Reported measurements

Al0.41In0.03Ga0.56N (P63mc, in the basal plane) by measurement -> electronic permittivity 4.8
KCoF3 (Pm-3m) by measurement -> electronic permittivity 2.2
MgSiO3 (Pbca, along c, 60 K) by measurement -> electronic permittivity 2.7
TbFeO3 (Pnma, orthorhombic perovskite, along c, 300 K) by measurement -> electronic permittivity 4.8
LiBr (Fm-3m, 293 K) by measurement -> electronic permittivity 3.2
SrFCl (P4/nmm, along c) by measurement -> electronic permittivity 2.6
AlPO4 (P3121, in the basal plane) by measurement -> electronic permittivity 2.3
LiGaO2 (Pna21, along a) by measurement -> electronic permittivity 3
PbZr0.5Ti0.5O3 (P4mm, film, perovskite) by measurement -> electronic permittivity 5.6
Y2SiO5 (C2/c, least principal value) by measurement -> electronic permittivity 3.1
Al0.82Sc0.18N (Fm-3m, 120 nm, at 1500 nm) by measurement -> electronic permittivity 5.6
Fe2SiO4 (Pnma, along a, 295 K) by measurement -> electronic permittivity 3.4
Te (P3221, along c) by measurement -> electronic permittivity 36
CuBr (F-43m) by measurement -> electronic permittivity 4.1